Some typical values of the band gap are 2.91 eV for Cs2Ga2S5, 1.6 eV for LaTmS3, 1.48 eV for Ir6In32S21, 1.43 eV for Cu2GeS1.8Se1.2, 1.25 eV for RuS1.90 and 2.6 eV for CdLa2S4.